In3Sn has no band gap: it is a metal.

CsInTe2's band gap is 2.16 eV.

The band gap of Cu0.55Ag0.4InTe2 (0.89 eV) is narrower than that of SnIn4S8 (2.0 eV).